For Mg3Al2Si3O12, the bandgap is 8.7 eV. AgAlO2 exhibits a bandgap of about 2.95 eV. YbFe2Al10 is a metallic conductor, and has no bandgap. Take the bandgap of SrAl2O4 to be around 6.5 eV. PdAuScAl has no bandgap: it is a metal. The bandgap of AuAl2 is 0 eV, as it is metallic.